| Compound | E_g (eV) |
|---|---|
| C16H22Br6F2N2Sn | 2.58 |
| Cs2SnI3.18Br2.82 | 1.52 |